What is the bandgap of Co4Sc5Si10? It has none, as it is a metal. How wide is the bandgap in ZnFe4CoO8? It's about 1.31 eV. Li2CoSn3S8 possesses a bandgap of 1.36 eV. For CoP2, $E_g$ = 0.34 eV.